Another example is LaTa₃O₉, with a bandgap of 3.87 eV.

Going from Rb1.54Cu0.77Ti7.23O16 to BiOCl, the bandgap rises from 2.35 eV to 3.22 eV.

Another example is CaTaO₂N, with a bandgap of 2.4 eV.

Take the bandgap of YbAlO₃ to be approximately 5.0 eV.

What is the bandgap of Mn₂O₃? It is approximately 0.45 eV.